## SrMoO4 (I41/a, powder)
Experimental results
highest zone-centre phonon: 887 cm⁻¹

## FeSb2O4 (P42/mbc)
Experimental results
highest zone-centre phonon: 709 cm⁻¹

## Si (Fd-3m, at room temperature, by Raman spectroscopy)
Experimental results
highest zone-centre phonon: 521 cm⁻¹

## ZnS (F-43m, at 16 K, by Raman scattering)
Experimental results
highest zone-centre phonon: 278 cm⁻¹

## K1.996Na0.004O2 (Cmce)
Experimental results
highest zone-centre phonon: 761.5 cm⁻¹

## RbAl(NH2)4 (P4/n)
Experimental results
highest zone-centre phonon: 3400 cm⁻¹

## Na3PS4 (P-421c, powder, 100 K)
Experimental results
highest zone-centre phonon: 570 cm⁻¹

## Pb2MgTeO6 (Fm-3m, powder)
Experimental results
highest zone-centre phonon: 761 cm⁻¹

## MoTe2 (P63/mmc, few layer, 2 layers, hexagonal 2H, 300 K)
Experimental results
highest zone-centre phonon: 290.7 cm⁻¹

## C6H10N4O6S (P-1)
Experimental results
highest zone-centre phonon: 3116 cm⁻¹

## CeAuSb2 (P4/nmm, 80 K)
Experimental results
highest zone-centre phonon: 151.9 cm⁻¹

## Sr2NaIO6 (P21/c, powder)
Experimental results
highest zone-centre phonon: 722 cm⁻¹